Ba2SnS5 is a semiconductor. Its gap is approximately 2.38 eV. With a gap of about 2.46 eV, BaZnGeSe4 is a semiconductor. BaFe4Sb12 is a metal (Eg = 0 eV). BaGa2Sb2 has a 0.35 eV gap. The gap of BT2 (BaTi2O5) is 3.4 eV. Barium fluorobromide (BaBrF) possesses a gap of 8.3 eV. Another example is Cu2BaSnSeS3, with a gap of about 1.8 eV. BaAlBO3F2 exhibits a gap of 7.52 eV. Barium chromate (BaCrO4)'s gap is around 2.63 eV. What is the gap of Cu2BaGeS4? It is approximately 2.49 eV.